| Compound | Band gap (eV) |
|---|---|
| osmium(IV) sulfide | 2.0 |
| YbOs4Sb12 | 0 |
| Ti2Te2P | 0 |
| EuNi2P2 | 0 |